| Compound | Eg (eV) |
|---|---|
| C (diamond) | 5.47 |
| C8H22N2O20 | 4.01 |